In the laboratory, Mo0.82W0.18S0.28Se1.72 (P63/mmc, 1 layer, room-temperature photoluminescence peak) shows an optical gap of 1.58 eV.

According to lab measurements, CrCl3 (C2/m, monoclinic layered, optical transmission) has an optical gap of 3.1 eV.

In the laboratory, LiTaO3 (R3c, optical absorption) shows an optical gap of 4.64 eV.

According to lab measurements, Lu3Al5O12 (Ia-3d, exciton band in synchrotron excitation spectrum of self-trapped exciton emission, 10 K) has an optical gap of 7.3 eV.

In the laboratory, SnO2 (P42/mnm, film, ellipsometry) shows an optical gap of 3.81 eV.

In the laboratory, TiO2 (Pbcn, roughly, taken as an indirect gap, at an unstated temperature, by EELS and diffuse reflectance, on a nanocrystalline powder) shows an optical gap of 3.18 eV.

According to lab measurements, MoW(SeS)2 (P63/mmc, UV-Vis absorbance) has an optical gap of 1.74 eV.

In the laboratory, OsP2 (Pnnm, at 300 K, by optical reflectance, on a polycrystal) shows an optical gap of 1.2 eV.

In the laboratory, CuB2O4 (I-42d, roughly, the edge of charge-transfer absorption, at an unstated temperature) shows an optical gap of 4.0 eV.

According to lab measurements, Cs3Sb2Br9 (P-3m1, powder) has an optical gap of 2.3 eV.

In the laboratory, Si3N4 (P31c, powder, diffuse reflectance edge) shows an optical gap of 5.6 eV.

According to lab measurements, NbBiO4 (Pnna, at an unstated temperature, by diffuse reflectance, on a polycrystal) has an optical gap of 3.08 eV.

In the laboratory, Mo0.25W0.75S2 (P63/mmc, 1 layer, reflectance contrast at room temperature) shows an optical gap of 1.9 eV.

According to lab measurements, AlH3 (R-3c, powder, UV-vis diffuse reflectance absorption edge) has an optical gap of 3.72 eV.

According to lab measurements, SrSiN2 (P21/c, roughly, at an unstated temperature) has an optical gap of 4.2 eV.

According to lab measurements, PbTe0.9965I0.0035 (Fm-3m, diffuse reflectance (DRIFTS), 295 K) has an optical gap of 0.35 eV.

In the laboratory, Cs2NaPrCl6 (Fm-3m, nanostructure, UV-vis absorption) shows an optical gap of 4.92 eV.

In the laboratory, NaNO2 (Imm2, optical absorption onset (Sidman 1957), 77 K) shows an optical gap of 3.22 eV.

In the laboratory, Cs2NaScI6 (Fm-3m, powder, diffuse reflectance) shows an optical gap of 3.1 eV.

According to lab measurements, Cs2NaTbCl6 (Fm-3m, nanostructure, UV-vis absorption) has an optical gap of 5.08 eV.

In the laboratory, Sn0.926B0.074O2 (P42/mnm, film, transmittance) shows an optical gap of 3.85 eV.

In the laboratory, CuBiSeO (P4/nmm, at room temperature, by diffuse reflectance, on a powder) shows an optical gap of 0.8 eV.

According to lab measurements, WS2 (P-6m2, film, 1 layer, A exciton absorption peak) has an optical gap of 2.01 eV.

In the laboratory, Cd0.99Al0.01O (Fm-3m, film, optical transmission) shows an optical gap of 2.59 eV.

According to lab measurements, C18H12 (P-1, transmission EELS, 20 K) has an optical gap of 2.38 eV.

According to lab measurements, BiSeI (Pnma, roughly, at an unstated temperature, by diffuse reflectance, on a single crystal) has an optical gap of 1.29 eV.

According to lab measurements, BaTeH2(OF2)2 (Pmn21) has an optical gap of 5.9 eV.

In the laboratory, Sn0.98B0.02O2 (P42/mnm, film, transmittance) shows an optical gap of 3.83 eV.

In the laboratory, Cu(NCS)2 (P-1, give or take 0.1, at an unstated temperature, by diffuse reflectance, on a powder) shows an optical gap of 1.3 eV.

In the laboratory, Ag2BiO3 (Pnn2, roughly, at an unstated temperature, by spectroscopic ellipsometry, on a polycrystal) shows an optical gap of 1.25 eV.

In the laboratory, BiClO (P4/nmm, from a Tauc plot for an indirect gap, at an unstated temperature, by diffuse reflectance, on a powder of nanoparticles) shows an optical gap of 3.54 eV.

According to lab measurements, HgS (F-43m, film, absorption edge from transmission and reflection) has an optical gap of 0.54 eV.